What is the forbidden gap of LuIn₃? It has none, as it is a metal. Take the forbidden gap of Hg₃In₂Te₆ to be approximately 0.72 eV. In₄S₅ has a forbidden gap of about 0.9 eV. In₂Te₃ exhibits a forbidden gap of 1.0 eV.